The band gap is 0.89 eV for Sr₃BiN, 4.9 eV for BaZr0.999Bi0.001O3, 0 eV for BiLa, 0 eV for EuFBiS₂, 1.81 eV for Bi₄ClI₃O₄, 3.0 eV for Bi₂W₂O₉, 0.22 eV for BiBr, 2.45 eV for Cs3Bi0.8Sb1.2Br9, 0 eV for Ba₅In₄Bi₅ and 0 eV for Bi₃Fe.